The bandgap is 3.35 eV for LaHfO2N, 1.2 eV for LaWN3, 0 eV for Nb4N3 and 4.7 eV for SrLiAl3N4.